Nickel phosphorus trisulfide (NiPS3) is a semiconductor whose bandgap is around 1.6 eV.

The bandgap of RuS1.95 is 1.36 eV.